Strontium pyrotantalate (Sr2Ta2O7) has a gap of approximately 4.6 eV. For SrBi2O6, Eg = 1.93 eV. What is the gap of Sr0.95Ti0.995Cu0.005O3? It is around 3.3 eV. Strontium pyroniobate (Sr2Nb2O7) has a gap of 3.9 eV.